Band gap
- AgRhO2: 1.7 eV
- CeBRh3: 0 eV
- URhIn5: 0 eV
- rhodium metal (Rh): 0 eV
- RhBi2: 0 eV
- rhodium diphosphide: 1.0 eV